Reported measurements

URu2Si2 (I4/mmm, body-centred tetragonal) was studied experimentally, and its highest zone-centre phonon equals 429.1 cm⁻¹.
CsBrF6 (R-3, powder) was studied experimentally, and its highest zone-centre phonon equals 562 cm⁻¹.
As measured, AgGaSe2 (I-42d) is found to have a highest zone-centre phonon of 254.8 cm⁻¹.
NiNb2O6 (Pbcn, powder, columbite, orthorhombic, 300 K) was studied experimentally, and its highest zone-centre phonon equals 882 cm⁻¹.
As measured, Ge0.89Sn0.11 (Fd-3m, 300 K) is found to have a highest zone-centre phonon of 293.6 cm⁻¹.
GeH (P63mc, powder, hexagonal 2H layered) was studied experimentally, and its highest zone-centre phonon equals 1994 cm⁻¹.
As measured, NO (P21/c, 12 K) is found to have a highest zone-centre phonon of 1866 cm⁻¹.
As measured, C16H8Cl2N2O2 (P21/c, powder) is found to have a highest zone-centre phonon of 3281 cm⁻¹.